E_g(KCeSe₄) = 1.59 eV. CePt₃Si has a band gap of 0 eV. It is a metal. E_g(Ce₃I(SiS₄)₂) = 2.92 eV. CeCrB₄ is metallic, so its band gap is 0 eV. The conduction band of K₄Ce₂Ta₁₀O₃₀ lies around 2.3 eV above its valence band. The accepted value for the band gap of CeClO is about 3.05 eV. For CeSb, the band gap is zero. CeVO₄ has a 1.8 eV band gap. Another example is Ce₃Cl(SiS₄)₂, with a band gap of 2.77 eV. Take the band gap of Ca₂CdAs₂ to be around 1.0 eV.